formula, source, value [kK (1000 cm-1)]
"Cs2SbCl6 (I41/amd, powder): Approximate red shift of the Sb(III)-to-Sb(V) intervalence absorption peaks (near 18000 and 27000 cm-1 at ambient pressure) on compression to 120 kbar (12 GPa); applied pressure, not biaxial strain; a positive value is a shift to lower energy", measured, 5